The valence and conduction bands of KHfCuSe3 are separated by around 1.3 eV.

$E_g$(LaBiSSeO) = 0.5 eV.

Li2ZnSnSe4 is a semiconductor. Its band gap is 2.0 eV.

Consider BaFe1.79Se3, which has a band gap of 0.3 eV.